Values from experiment

| formula | unit cell, measured |
|---|---|
| CaSiO3 (P-1) | a = 7.926 Å, b = 7.32 Å, c = 7.065 Å |